EuGa2Te4's band gap is approximately 1.1 eV.

The band gap of Bi2Ga4O9 is 2.75 eV.